compound, source, value [1e-6 1/bar]
"Sn (I41/amd, film, 1 K): Relative shift with hydrostatic pressure, d ln(ω)/dP, of the singularity at 15.9 meV in the phonon spectrum of β-Sn, between 0 and about 10 kbar at 1 K (positive means stiffening on compression; uncertainty about 10%)", experimental, 4.2